Band gap
- tungsten diselenide: 1.2 eV
- lanthanum tungsten nitride: 1.2 eV
- tungsten(IV) sulfide (WS₂): 1.35 eV
- SnWO₄ (α): 1.7 eV